## Gd3Ga5O12 (Ia-3d)
Measured results
Vickers hardness: 13.2 GPa

## ZrNi5 (F-43m, polycrystal, load 2.94 N)
Measured results
Vickers hardness: 5.04 GPa

## HfN (Fm-3m)
Measured results
Vickers hardness: 17 GPa

## CaF2 (Fm-3m, load 0.49 N)
Measured results
Vickers hardness: 1.87 GPa

## MnGeTe2 (Fm-3m)
Measured results
Vickers hardness: 1.77 GPa

## NiAsRh (P4/nmm, polycrystal, load 0.049 N)
Measured results
Vickers hardness: 2.14 GPa

## Ti2AlC (P63/mmc, polycrystal)
Measured results
Vickers hardness: 4.5 GPa

## TlHgAsS3 (Cmce, load 0.098 N)
Measured results
Vickers hardness: 0.309 GPa

## SbPd2 (Cmc21, load 0.98 N)
Measured results
Vickers hardness: 2.87 GPa

## Cr7C3 (Pnma, polycrystal, load 9.81 N)
Measured results
Vickers hardness: 23.6 GPa

## Nb0.99Mo0.01 (Im-3m, load 9.81 N, 300 K)
Measured results
Vickers hardness: 0.971 GPa

## HfNbZr (Im-3m, load 2.94 N)
Measured results
Vickers hardness: 2.81 GPa

## Ti3AlC (Pm-3m, polycrystal)
Measured results
Vickers hardness: 7.8 GPa

## Mn3B4 (Immm)
Measured results
Vickers hardness: 19.6 GPa

## Bi(SbTe2)3 (R-3m, load 2.94 N)
Measured results
Vickers hardness: 0.26 GPa

## Bi2S3 (Pnma, load 0.98 N)
Measured results
Vickers hardness: 1.37 GPa

## Pt3Rh (Fm-3m)
Measured results
Vickers hardness: 0.843 GPa

## FeTiO3 (R-3)
Measured results
Vickers hardness: 6.3 GPa

## Nd2Sn2O7 (Fd-3m, polycrystal)
Measured results
Vickers hardness: 11.2 GPa

## W0.055Mo0.945 (Im-3m, load 9.81 N, 300 K)
Measured results
Vickers hardness: 1.76 GPa

## Nb0.9947Rh0.0053 (Im-3m, load 9.81 N, 77 K)
Measured results
Vickers hardness: 2.17 GPa

## H4NClO4 (Pnma, (001) face, load 0.981 N)
Measured results
Vickers hardness: 0.108 GPa

## Hf2SnC (P63/mmc)
Measured results
Vickers hardness: 3.8 GPa

## Ni3S4 (Fd-3m)
Measured results
Vickers hardness: 3.24 GPa

## Ta0.9854Re0.0146 (Im-3m)
Measured results
Vickers hardness: 1.36 GPa

## MnCo2Ge (Fm-3m)
Measured results
Vickers hardness: 7.3 GPa

## Pt0.899Ir0.101 (Fm-3m, load 9.81 N)
Measured results
Vickers hardness: 1.23 GPa

## Al2Si(O2F)2 (Pnma, load 0.49 N)
Measured results
Vickers hardness: 12.7 GPa

## W0.5Ta0.5B (Cmcm, load 0.49 N)
Measured results
Vickers hardness: 42.8 GPa

## FeZn10 (P63/mmc)
Measured results
Vickers hardness: 3.51 GPa

## Nb0.95Rh0.05 (Im-3m, load 9.81 N, 300 K)
Measured results
Vickers hardness: 2.07 GPa

## AuSn (P63/mmc, load 0.49 N)
Measured results
Vickers hardness: 1.54 GPa